UIn3 is metallic, so its forbidden gap is 0 eV. Triuranium disilicide (U3Si2) is a metallic conductor, and has no forbidden gap. USn3 is a metallic conductor, and has no forbidden gap. The forbidden gap in Hg3Te2UCl6 amounts to 2.6 eV.